Table 9. Band gap of some solids
Material	$E_g$ (eV)
BiMn2O5	1.2
LiIn(IO3)4	4.27
Te2V2O9	2.0
Co(SbO3)2	1.82
Sr2V2Se3O13	2.96
ZnBi12O20	2.69
Sn3PO4F3	4.31
Si2Al4O4N4	5.0
Sn(IO3)4	3.96
K2La2Ti3O10	3.6